For LaZn₁₁, the band gap is zero.

Lanthanum triiodide's band gap is around 3.3 eV.

Ba₂LaBiO₆ is a semiconductor with a band gap of 1.6 eV.

Going from LaMnPO to La₂MnNiO₆, the band gap rises from 1.0 eV to 1.4 eV.

LaN₅Si₃ (Eg = 4.5 eV) is a wide-gap material.

The valence and conduction bands of La₅Cu₆O₄S₇ are separated by 2.0 eV.

Lanthanum monogermanide (LaGe) has a band gap of 0 eV. It is a metal.

How wide is the band gap in La₅As₂S₉Cl₃? It's 2.87 eV.

Eg(La5Cu6.33O4S7) = 2.0 eV.